BaCdGeSe₄ and Cd₂GaAgS₄ have bandgaps of 1.77 and 2.28 eV, respectively.